In the laboratory, Cu2O (Pn-3m, film) shows a unit cell of a = 4.27 Å.
In the laboratory, RbSn2P3O12 (R-3, 293 K) shows a unit cell of a = 8.34 Å, c = 24.01 Å, 13.4 Å³ per atom.
In the laboratory, CuAl2O4 (Fd-3m, powder) shows a unit cell of a = 8.08 Å.
In the laboratory, TiPbO3 (P4mm, 298 K) shows a unit cell of a = 3.9 Å, c = 4.16 Å, 12.7 Å³ per atom.
According to lab measurements, C6H7NOS2 (P21/c, 296 K) has a unit cell of 11.4 Å³ per atom.
In the laboratory, YB2Pd2C (I4/mmm) shows a unit cell of c = 10.74 Å.
In the laboratory, MgCrF6 (R-3) shows a unit cell of a = 5.09 Å, c = 13.14 Å, 12.3 Å³ per atom.
According to lab measurements, TeMo5O16 (P21/c) has a unit cell of 13.4 Å³ per atom.
In the laboratory, Tl4PbI6 (Pbam) shows a unit cell of a = 9.88 Å, b = 19.12 Å, c = 4.59 Å, 39.4 Å³ per atom.
According to lab measurements, Hf5Ga2.68Sn0.32 (P63/mcm) has a unit cell of a = 8.01 Å, c = 5.68 Å.
In the laboratory, Li0.10Ag0.90AlSe2 (I-42d) shows a unit cell of a = 5.95 Å, c = 10.78 Å.
According to lab measurements, Ga3Ni27B14 (P21/m, 293 K) has a unit cell of 9.4 Å³ per atom.
In the laboratory, BaLuCo4O7 (P31c, polycrystal) shows a unit cell of a = 6.26 Å, c = 10.22 Å.
In the laboratory, Rb3(Cu4Se3)2 (C2/m) shows a unit cell of a = 18.46 Å, b = 4.01 Å, c = 10.21 Å.
According to lab measurements, BiC6N3H6Cl4 (P-1, 200 K) has a unit cell of 15.2 Å³ per atom.
According to lab measurements, LiCu2O2 (Pnma, orthorhombic, Pnma setting) has a unit cell of a = 5.73 Å, b = 2.86 Å, c = 12.42 Å.